E_g(Na₂In₂GeSe₆) = 2.47 eV. The forbidden gap of IrGe is 0 eV, as it is metallic. Er(FeGe)₂ has a forbidden gap of 0 eV. It is a metal. How wide is the forbidden gap in zinc orthogermanate (Zn₂GeO₄)? It's 4.68 eV. SrPd₂Ge₂ has no forbidden gap: it is a metal. What is the forbidden gap of RhGe₄? It has none, as it is a metal.